## Sr2CoTeO6 (P21/c, powder, 298 K)
Experimental results
unit cell: a = 5.644 Å

## C6H7ON3 (C2/c, 292 K)
Experimental results
unit cell: 9.77 Å³ per atom

## MgV2O4 (Fd-3m)
Experimental results
unit cell: a = 8.42 Å

## Ba3Ta2CdO9 (P-3m1, powder)
Experimental results
unit cell: a = 5.871 Å, c = 7.242 Å

## InTeO3F (P21/c)
Experimental results
unit cell: b = 5.387 Å

## NaNO3 (R-3c)
Experimental results
unit cell: a = 5.072 Å, c = 16.834 Å, 12.50 Å³ per atom

## SrAgSF (P4/nmm)
Experimental results
unit cell: a = 4.059 Å

## CsIO2F2 (Pca21)
Experimental results
unit cell: c = 8.868 Å

## K0.35Na0.35Bi0.3Nb0.7Zn0.15Ti0.15O3 (Pm-3m, cubic perovskite, 300 K)
Experimental results
unit cell: a = 3.995 Å

## C28H20N2O2S2 (P21/c, 123 K)
Experimental results
unit cell: a = 5.572 Å

## C14H12Br2N8O4Pd (P-1, 293 K)
Experimental results
unit cell: 11.47 Å³ per atom

## Ca0.9Er0.1F2.1 (Fm-3m, nanostructure)
Experimental results
unit cell: a = 5.47 Å

## RbSm(MoO4)2 (Pbcn, powder, beta, orthorhombic, Pbcn setting)
Experimental results
unit cell: a = 5.098 Å, b = 18.974 Å, c = 8.045 Å

## Ca9Zn4.09Bi9 (Pbam, 120 K)
Experimental results
unit cell: a = 12.59 Å, b = 22.069 Å

## Lu4NiMg (F-43m)
Experimental results
unit cell: a = 13.367 Å

## LiGdO2 (Pnma)
Experimental results
unit cell: a = 11.34 Å, b = 3.448 Å, c = 5.326 Å

## InH12N3F6 (P21/c, 113 K)
Experimental results
unit cell: 9.13 Å³ per atom

## ThUP4H4C2O16 (P21/m, 298 K)
Experimental results
unit cell: 14.02 Å³ per atom

## SrCo2Si2 (I4/mmm, powder)
Experimental results
unit cell: a = 3.974 Å

## RbSbS2 (P1)
Experimental results
unit cell: 29.52 Å³ per atom

## C64H78Si2 (P-1, 180 K)
Experimental results
unit cell: a = 11.762 Å, b = 12.892 Å, c = 18.753 Å

## NaInP2O7 (P21/c, 293 K)
Experimental results
unit cell: 12.70 Å³ per atom

## Eu2VO4 (I4/mmm)
Experimental results
unit cell: a = 3.855 Å, c = 12.306 Å, 13.06 Å³ per atom

## C7H10NO5P (P-1, 100 K)
Experimental results
unit cell: a = 4.876 Å, b = 9.46 Å, c = 10.08 Å

## Ga2Se3 (Cc)
Experimental results
unit cell: a = 6.66 Å

## CeAu4.2Cd1.8 (I4/mmm)
Experimental results
unit cell: a = 7.144 Å, c = 5.5 Å

## Sb1.24Cr0.76Te3 (R-3m, film)
Experimental results
unit cell: c = 29.834 Å

## Ta4GaSe8 (F-43m, 293 K)
Experimental results
unit cell: a = 10.358 Å, 21.37 Å³ per atom

## C2H3 (P-1, 123 K)
Experimental results
unit cell: 8.14 Å³ per atom

## GaN (P63mc, film)
Experimental results
unit cell: c = 5.188 Å

## Nb3.036Al0.964 (Pm-3n)
Experimental results
unit cell: a = 5.184 Å

## MoO3 (Pnma)
Experimental results
unit cell: a = 13.855 Å, b = 3.699 Å, c = 3.962 Å, 12.69 Å³ per atom